The conduction band of Zn2Mo3O8 lies around 1.9 eV above its valence band. Eg(Zn2TiO4) = 3.44 eV. ZnGeN2 possesses a bandgap of approximately 3.3 eV. It takes about 2.6 eV to lift an electron across the bandgap of Mn0.55Zn0.45GeN2. What is the bandgap of ZnS0.7O0.3? It is 3.1 eV. Li2ZnSnSe4 possesses a bandgap of 2.0 eV.